Going from YTaN₂O to AgCNO, the forbidden gap rises from 2.1 eV to 4.0 eV. Li0.2Zn0.8Ge1.2Ga0.8N3 possesses a forbidden gap of approximately 3.16 eV. Another example is indium(III) nitride (InN), with a forbidden gap of around 0.7 eV.